Values from experiment

SiO2 (P3121, in the basal plane, 313 K): Linear pressure slope of the thermal diffusivity (not conductivity) of alpha-quartz perpendicular to the c axis at 40 °C, below 30 kbar, from a zero-pressure value of 0.031 cm2/s; positive means that the diffusivity rises with pressure | experimental | value 5.3 1e-4 cm2/s per kbar